{"formula": "BaHCl (P4/nmm)", "source": "lab-measured", "unit cell": "a = 4.394 Å, c = 7.238 Å, 23.29 Å³ per atom"}
{"formula": "K2MoCl5O (Pnma)", "source": "lab-measured", "unit cell": "a = 13.43 Å, b = 9.802 Å, c = 6.895 Å, 25.21 Å³ per atom"}
{"formula": "C14H10N4O6Zn (P-1, 150 K)", "source": "lab-measured", "unit cell": "10.80 Å³ per atom"}
{"formula": "C2H5F6N2Sb (P21/c, 143 K)", "source": "lab-measured", "unit cell": "a = 7.729 Å, b = 9.348 Å, c = 10.175 Å"}
{"formula": "K2LiVO4 (C2/m)", "source": "lab-measured", "unit cell": "15.24 Å³ per atom"}
{"formula": "BaLiB9O15 (R-3c)", "source": "lab-measured", "unit cell": "a = 10.982 Å, c = 17.067 Å, 11.43 Å³ per atom"}
{"formula": "CrAs (Pnma, powder)", "source": "lab-measured", "unit cell": "a = 5.652 Å, b = 3.469 Å, c = 6.208 Å"}
{"formula": "GdZn3P3 (P63/mmc, 295 K)", "source": "lab-measured", "unit cell": "a = 4.011 Å, c = 19.881 Å"}
{"formula": "Al (Fm-3m)", "source": "lab-measured", "unit cell": "a = 4.034 Å, 16.41 Å³ per atom"}
{"formula": "Fe0.7Co0.3Ge2 (I4/mcm, 4.2 K)", "source": "lab-measured", "unit cell": "a = 5.844 Å, c = 4.979 Å"}
{"formula": "SiC (P63mc, powder, 6H hexagonal, 300 K)", "source": "lab-measured", "unit cell": "a = 3.081 Å, c = 15.127 Å"}
{"formula": "C14H20CuF12N2O2 (P2/c, 295 K)", "source": "lab-measured", "unit cell": "10.31 Å³ per atom"}